The bandgap is 7.08 eV for GdAl3(BO3)4, 2.66 eV for GdBrH2, 5.87 eV for Gd3Al5O12 and 0.38 eV for Gd4Ti(SeO)4.